Measured properties

## Ba2N (R-3m, powder, 295 K): Lattice constant a (hexagonal axes) of R-3m Ba2N under a pressure of 1.0 GPa at room temperature (the value itself, not a change)
Lab-measured results
value: 3.9908 A

## HgSe (F-43m): Hexagonal lattice constant c of HgSe after its change from zinc blende to the trigonal cinnabar structure (P3121/P3221, three formula units per cell), measured under a pressure of 2.25 GPa
Lab-measured results
value: 9.626 A

## NaCl (Fm-3m, powder): Cubic lattice constant of CsCl-type NaCl at the transition pressure (about 300 kbar, room temperature), where rocksalt NaCl has 4.872 A
Lab-measured results
value: 2.997 A

## Cu3SbS4 (I-42m, powder): Average (Sb,Sn)-S bond length at the Sb site with 70% of Sb replaced by Sn, up from 2.373 A in undoped Cu3SbS4
Lab-measured results
value: 2.396 A

## CaO (Fm-3m, powder, 295 K): Cd-O nearest-neighbour bond length in rock-salt CaO with 90% of the Ca replaced by Cd, at room temperature
Lab-measured results
value: 2.35 A

## NiSi (Pmmn, polycrystal, 295 K): Lattice constant b (the shortest axis) of Pmmn NiSi under 44 GPa of quasi-hydrostatic pressure at room temperature, down from 3.021 A at zero pressure
Lab-measured results
value: 2.6845 A

## Cr3Te4 (C2/m, powder, (I2/m setting, 5 K): In-plane lattice constant a (I2/m setting) in the magnetically ordered, mainly ferromagnetic state at 5 K, against 6.8543 A in the paramagnetic state at 350 K; thermal contraction is not subtracted
Lab-measured results
value: 6.8563 A

## HgSe (F-43m): Hexagonal lattice constant a of HgSe after its change from zinc blende to the trigonal cinnabar structure (P3121/P3221, three formula units per cell), measured under a pressure of 2.25 GPa
Lab-measured results
value: 4.174 A

## MgTi2O5 (Cmcm, (Cmcm setting): Lattice constant b (Cmcm setting; a in Bbmm) at a hydrostatic pressure of 7.51 GPa, down from 9.7131 A at zero pressure
Lab-measured results
value: 9.5754 A

## LaOF (R-3m): Lattice constant c of LaOF in its tetragonal P4/nmm form (Zachariasen); the rhombohedral R-3m form has a = 4.0524 A and c = 20.2120 A on hexagonal axes
Lab-measured results
value: 5.836 A

## InN (P63mc, film): Mean Ga-N nearest-neighbour bond length with 60% of the In in InN replaced by Ga (uncertainty 0.03 A; the In-N bond of pure InN is 2.15 A)
Lab-measured results
value: 1.95 A

## Cr (Im-3m): Lattice constant of antiferromagnetic Cr below 8 K under a hydrostatic pressure of 6.7 GPa (1.2% smaller than the 2.8822 A at ambient pressure)
Lab-measured results
value: 2.8485 A

## MnN (I4/mmm, powder, 295 K): In-plane lattice constant at room temperature of θ-MnN doped with 1 wt% Li, in the face-centred F4/mmm cell (√2 times a of the standard I4/mmm cell); an absolute value, not a change
Lab-measured results
value: 4.2195 A

## AlNi3 (Pm-3m, polycrystal): Fe-Ni nearest-neighbour bond length around Fe in Ni3Al with Fe added in place of Al (Fe mostly on Al sites, at most 25% on Ni sites); constant with Fe content, and shorter than the 2.52 A average spacing from diffraction
Lab-measured results
value: 2.49 A

## NiO (Fm-3m): Zn-O nearest-neighbour bond length around Zn substituting for Ni in rock-salt NiO at ambient conditions (uncertainty 0.01 A); the bond is relaxed and stays nearly unchanged as the Zn content and lattice parameter rise
Lab-measured results
value: 2.11 A

## MgO (Fm-3m): Distance from substitutional Be2+ to the neighbouring O- ion that holds a trapped hole (the [Be]+ centre, not the neutral dopant) in X-irradiated MgO with about 100 ppm Be, from the measured EPR hyperfine constant in the point-dipole approximation; longer than the host's Mg-O distance of about 2.11 A, because Be moves off-centre away from the hole
Lab-measured results
value: 2.944 A

## PbS (Fm-3m, nanostructure): Length of the three longer Pb-S bonds in R3m-distorted PbS (3.2 nm oleate-capped quantum dots), where a Pb shift along [111] splits the six equal rocksalt bonds into three short and three long
Lab-measured results
value: 3.05 A

## P (R-3m, 298 K): P-P bond length within a layer of A7 phosphorus under 9.72 GPa of hydrostatic pressure at 298 K (down from 2.292 A at 6.05 GPa)
Lab-measured results
value: 2.268 A

## HgS (P3121, powder): Hexagonal lattice constant a of cinnabar HgS under a pressure of 0.3 GPa
Lab-measured results
value: 4.136 A

## Li7Sn2 (Cmmm, 200 K): Sn-Sn dumbbell bond length in Li-deficient Li7Sn2 with the Li 2a site fully vacant (Li6.5Sn2, 1 Li in 14 missing); shorter than with that site partly filled
Lab-measured results
value: 2.9838 A

## TiO2 (P42/mnm, powder): Approximate Rh-O nearest-neighbour bond length around Rh on the Ti site, in rutile with 5% of Ti replaced by Rh
Lab-measured results
value: 2 A

## TaC (Fm-3m, (001) face): Displacement of the second-layer C atoms of TaC(001) from their bulk positions along the surface normal (positive is outward, toward the vacuum)
Lab-measured results
value: 0.04 A

## AlF3 (R-3c, powder, 295 K): Hexagonal lattice constant c when compressed to 30.3 GPa (12.4456 Å at zero pressure)
Lab-measured results
value: 12.211 A

## LiCl (Fm-3m, film, 223 K): Lattice constant c of metastable wurtzite-type LiCl (P63mc) at -50 °C; rocksalt LiCl in the same film has a cubic a = 5.0630 Å
Lab-measured results
value: 6.118 A